| Compound | Bandgap (eV) |
|---|---|
| RuPAs | 0.8 |
| SrNi₂As₂ | 0 |
| RbZn₄As₃ | 0.58 |
| silicon monoarsenide (SiAs) | 1.45 |
| SrPt₂As₂ | 0 |
| Nb₂AsC | 0 |